Y₂Co₁₇
Bandgap: 0 eV

CoGa₃
Bandgap: 0 eV

Ti₂Co
Bandgap: 0 eV

CoSb₂
Bandgap: 0.17 eV